Cu₃AsS₄ has a forbidden gap of 1.24 eV. It takes 0.56 eV to lift an electron across the forbidden gap of Ga0.832In0.168As0.134Sb0.866. Eg(rhodium diarsenide (RhAs₂)) = 1.15 eV. Titanium monoarsenide is a metal, with no forbidden gap. InAs0.66P0.34 is characterized by a forbidden gap of about 0.7 eV. Cd3As1.32P0.68 exhibits a forbidden gap of 0.23 eV.